{"formula": "ZnSnP2 (I-42d): Band gap of rapidly cooled ZnSnP2 with Zn and Sn disordered over their sites, approaching the sphalerite arrangement; down from 1.64 eV for ordered chalcopyrite", "source": "measured", "value [eV]": 1.25}
{"formula": "NiO (R-3m, film): Optical band gap of N-doped NiO grown at 400 °C, down from 3.53 eV in undoped NiO grown at room temperature; surface N is 4.20% by XPS, against 2.17% adsorbed on the undoped film", "source": "measured", "value [eV]": 3.08}
{"formula": "ZnSe (F-43m): Position of the acceptor level of Cu substituting for Zn in ZnSe, as an energy above the valence-band maximum (positive means up into the gap); dilute Cu, about 3e17 acceptors per cm3", "source": "measured", "value [eV]": 0.72}
{"formula": "C (P6/mmm, film, 1 layer): Effective binding energy of hydrogen (deuterium, 6.9e13 per cm2, left from growth) in monolayer graphene on 200 nm SiO2 on Si, from thermal effusion with an assumed attempt frequency of 1e13 per s. Positive is the energy needed to release the hydrogen. It includes kinetic barriers from the substrate, and the binding site was not identified", "source": "measured", "value [eV]": 2.15}
{"formula": "ZnSe (F-43m): Bowing parameter b of the direct (Gamma-Gamma) band gap of Zn1-xBexSe over the whole range from ZnSe to BeSe (positive b means the gap lies b x(1-x) below the straight line between the end members)", "source": "measured", "value [eV]": 0.97}
{"formula": "GaP (F-43m, 4.2 K): Position of the Cr3+/Cr2+ single-acceptor level (0/-) of dilute substitutional Cr on the Ga site in GaP at 4.2 K; positive means above the valence-band maximum", "source": "measured", "value [eV]": 1.125}
{"formula": "SnO2 (P42/mnm, nanostructure): UV-vis band gap of Pd-doped SnO2 nanorods at the Pd-rich end of a series with nominal 0.5, 1, 3 and 5 mol% Pd; the gap falls to this value from 3.75 eV as the Pd content rises", "source": "measured", "value [eV]": 3.66}
{"formula": "CaF2 (Fm-3m): Photon energy of the ultraviolet absorption band of the H centre (a neutral fluorine interstitial bound to a lattice fluoride as a <111> F2- molecular ion); a transition within the defect, not the host gap", "source": "measured", "value [eV]": 4.03}
{"formula": "TiC (Fm-3m): Activation energy of carbon diffusion in carbon-deficient TiC(1-y), y = 0.03-0.5, at 1473-2023 K; it reflects migration among existing C vacancies and is not a formation energy", "source": "measured", "value [eV]": 3.115}
{"formula": "CaO (Fm-3m): Photon energy of the emission from the singlet excited state of Bi3+ dopant ions in CaO to their ground state", "source": "measured", "value [eV]": 4.15}
{"formula": "AlGaAs2 (F-43m): Thermal barrier for recapture of a free conduction electron by the Te DX centre in Te-doped AlxGa1-xAs (positive; tabulated for the alloy with no Al fraction stated)", "source": "measured", "value [eV]": 0.18}
{"formula": "CdTe (F-43m, film, 5 K): Band gap at 5 K (high-energy edge of the photoluminescence) of a (001) CdTe/ZnTe superlattice with unequal layers, 26 Å CdTe and 32 Å ZnTe, about 8 Cd planes and 10 Zn planes per period", "source": "measured", "value [eV]": 1.87}
{"formula": "SiC (P63mc, 4-layer polytype): Depth below the conduction band edge of the deeper vanadium-related level in 4H-SiC, which pins the Fermi level when boron exceeds nitrogen and only V4+ is seen (Ec minus level, positive is deeper in the gap)", "source": "measured", "value [eV]": 1.57}
{"formula": "CdGeAs2 (I-42d): Peak photon energy of the broad sub-gap absorption band in CdGeAs2 seen only with light polarised along c, below 200 K, assigned to a transition from one of the top two valence bands to the deep acceptor attributed to the Cd vacancy (an optical peak, not the thermal level)", "source": "measured", "value [eV]": 0.38}
{"formula": "Cu3Au (Pm-3m): Migration energy (hopping barrier, not formation energy) of a vacancy in Cu3Au, approximate; from electrical resistivity, which does not tell Cu-site from Au-site vacancies", "source": "measured", "value [eV]": 0.9}
{"formula": "ZnTe (F-43m): Optical depth of the Co2+/Co1+ acceptor level above the valence band top in ZnTe with up to 1 at.% Co, from the photoionisation threshold (approximate; includes part of the Franck-Condon shift)", "source": "measured", "value [eV]": 1.4}
{"formula": "LiNbO3 (R3c): Photon energy at the centre of the broad sub-gap absorption band (D band) from exciting the electron bound at Fe2+ in reduced Fe-doped LiNbO3; an optical transition energy, not the band gap", "source": "measured", "value [eV]": 2.6}